Gap
- NdInO3: 4.13 eV
- Cu0.2Ag0.8InTe2: 0.93 eV